Cd₂NF and C₃H₇NO₂S have bandgaps of 2.48 and 4.68 eV, respectively.

The bandgap is 3.14 eV in NaNO₂, against 1.6 eV in Zr₃N₄ (I-43d).